YbFeO₃
Bandgap: 2.1 eV

Ca₆SiGeO₂
Bandgap: 0.84 eV